Another example is trimagnesium diphosphide, with a gap of approximately 1.6 eV. Zinc silicon phosphide is known to have a gap of about 2.1 eV. Iridium diphosphide has a 1.1 eV gap. InAs0.81P0.19 has a gap of about 0.56 eV.